Band gap
- IrTi: 0 eV
- calcium iridate: 0.34 eV
- Ir2Y: 0 eV
- IrSn2: 0 eV